The bandgap of LaRhGe3 is 0 eV, as it is metallic. Pb2GeSe4 ($E_g$ = 1.42 eV) is a semiconductor. For KYGeS4, $E_g$ = 3.15 eV. SrGeO3 (Pm-3m) exhibits a bandgap of 2.7 eV.